Band-gap energy
- Ca2InSbO6: 4.5 eV
- Ca5As2(NH)2: 2.01 eV
- Ca3Pd4Bi8: 0 eV
- CaS: 4.4 eV
- Ca5MnPb3: 0 eV
- RbCaF3: 10.9 eV